Ba0.42Sr0.58Si2
Band gap: 1.17 eV

SiSbTe3
Band gap: 0.6 eV